The conduction band of cesium chlorostannate (Cs2SnCl6) lies about 3.9 eV above its valence band.

Cesium tellurium bromide is known to have a band gap of 2.2 eV.

Consider Cs2SnS14, which has a band gap of around 2.44 eV.

The band gap of C8Cs is 0 eV, as it is metallic.

What is the band gap of Cs2Sb2Sn3S10? It is approximately 2.34 eV.

The accepted value for the band gap of Cs3Sb0.48Bi1.52Cl9 is 2.88 eV.

Cs2Ga2S5 has a 2.91 eV band gap.

CsSbS6's band gap is 2.25 eV.

The band gap of CsTl0.84Cl3 (2.5 eV) is narrower than that of CsPbBr1.2Cl1.8 (2.65 eV).